compound, source, value [ratio to ambient volume]
"ThO2 (Fm-3m, powder): Relative cell volume V/V0 of the fluorite phase under 10.56 GPa at room temperature (below 1: smaller than at ambient pressure)", experimental, 0.9541